Band gap
- Hg2Ta2O7: 1.8 eV
- Ta2Ge: 0 eV
- Ba5Ta4O15: 3.9 eV
- TbTaO4: 4.0 eV
- TbMn2O5: 1.4 eV
- Tb: 0 eV